Table 6. Band-gap energy of some solids
Material	Eg (eV)
PrZnAsO	1.9
ZnSnAs₂	0.7
BiZn₂VO₆	2.4
ZnSnSb₂	0.4